Table 6. Band gap of some solids
Material	Eg (eV)
In2Au	0
CuAuSe4	0.52
Au5Ba	0
Ce3Sb4Au3	0.07
Cs2Au2I6	1.31
CsCdAuS2	3.06